| Crystal | E_g (eV) |
|---|---|
| Gd3Ga3Al2O12 | 5.96 |
| Al0.9In1.1Se3 | 2.3 |
| CdAlInS4 | 3.2 |
| AgAlTe2 | 2.27 |
| Zr2Al | 0 |
| AlNiU | 0 |